| Compound | Eg (eV) |
|---|---|
| Ca₂Ge₇O₁₆ | 5.5 |
| SrBi₂O₆ | 1.93 |
| KClO₄ | 6.0 |
| Sr₂Sb₂Se₃O₂ | 1.72 |